K₂La₂Ti₃O₁₀ has a 3.6 eV band gap. Ba₂Mn₂Sb₂O's band gap is 0.59 eV. Bi₂Fe₄O₉ has a band gap of 2.1 eV. Indium(III) borate possesses a band gap of around 5.3 eV. Eg(SrNb₂V₂O₁₁) = 2.01 eV. The conduction band of Y₂GdSbO₇ lies 2.44 eV above its valence band. The conduction band of Mg₃Pb₃TeP₂O₁₄ lies approximately 4.96 eV above its valence band. Be0.6Zn0.4O has a wider band gap (5.01 eV) than niobium(IV) oxide (0.88 eV). Another example is Ce₂TeO₂, with a band gap of around 2.1 eV.